Forbidden gap
- Ba2Cr4GeSe10: 0.64 eV
- BaGa2SiS6: 3.75 eV
- Ba2AsSbSe5: 1.43 eV
- BaGe2: 1.0 eV
- BaSe: 3.7 eV
- Ba3ScInO5Cu2S2: 2.41 eV
- Ba4In8Sb16: 0.1 eV
- BaHgSe2: 1.56 eV
- K2BaP2S6: 4.1 eV
- BaCr2As2: 0 eV